The bandgap is 4.18 eV for ScV0.2P0.8O4, 3.94 eV for ScV0.3P0.7O4, 0 eV for Sc6FeTe2, 2.41 eV for Ba3ScInO5Cu2S2, 3.1 eV for Cs2NaScI6, 0 eV for Ru2Sc, 2.8 eV for Sc2S3, 2.05 eV for ScCuS2, 4.52 eV for Sc(IO3)3 and 1.2 eV for NaScTe2.